The band gap is 1.88 eV for BaZnSnSe4, 4.52 eV for Ba2DySbO6, 0.97 eV for Ba3SnSb2Se8, 1.82 eV for Ba2As1.25Sb0.75S5, 2.12 eV for Ag2BaGeS4, 1.83 eV for Ag2BaSiSe4, 1.86 eV for Ba2ThCu2S5, 1.6 eV for BaGe7P12, 2.13 eV for BaV2SeO8 and 2.8 eV for Ba3In2O6.